GGG (Gd3Ga5O12) (Eg = 5.7 eV) is an insulator.

For gadolinium sesquioxide (Gd2O3), the energy gap is about 5.3 eV.

The energy gap of gadolinium titanate is 3.5 eV.

Gadolinium orthochromite is a wide-gap material. Its energy gap is approximately 3.21 eV.

The energy gap in gadolinium(III) sulfide amounts to 2.55 eV.

Gadolinium sesquichloride (Gd2Cl3) possesses an energy gap of approximately 0.85 eV.

Elemental gadolinium (Gd) is metallic, so its energy gap is 0 eV.

The valence and conduction bands of Gd3WO6Cl3 are separated by 3.65 eV.

For Gd4O4Se3, the energy gap is approximately 1.46 eV.

Gd2SnSe5 has an energy gap of approximately 1.7 eV.